Some typical values of the bandgap are 2.99 eV for Pb5(VO4)3Cl, 2.8 eV for WO2Cl2, 3.5 eV for HfNCl, 2.04 eV for Ca2CuO2Cl2, 3.4 eV for Sb4Cl2O5 and 3.27 eV for Rb7Sb3Cl16.